BaCd₂P₂ has a band gap of 1.46 eV. It takes 2.43 eV to lift an electron across the band gap of silver tetrathiophosphate (Ag₃PS₄). For indium(III) phosphide (InP), the band gap is 1.35 eV. RuPAs is known to have a band gap of 0.8 eV. What is the band gap of Ni₁₂P₅? It has none, as it is a metal. The band gap of La₃Ni₄P₄O₂ is 0 eV, as it is metallic. How wide is the band gap in lithium zinc thiophosphate? It's 3.38 eV. How wide is the band gap in cobalt diphosphide (CoP₂)? It's around 0.34 eV. ThPS is a metallic conductor, and has no band gap. Ga1.04In0.96P2 is a semiconductor with a band gap of around 1.9 eV.